It takes 0.87 eV to lift an electron across the band gap of Ca3SiO. Calcium aluminum silicon nitride (CaAlSiN3) has a 4.91 eV band gap. With a band gap of 2.35 eV, SrCaTa2(NO2)2 is a semiconductor. For Ca2FeOsO6, the band gap is around 1.2 eV. CaLa4Ti4O15 is characterized by a band gap of about 3.79 eV. For Ca2GeGa2S6O, $E_g$ = 3.15 eV. The band gap of CaPtIn2 is 0 eV, as it is metallic. La2CaB10O19 is an insulator whose band gap is 8.3 eV. The band gap in CaSnN2 amounts to around 2.3 eV. Consider calcium indium sulfide (CaIn2S4), which has a band gap of 1.98 eV.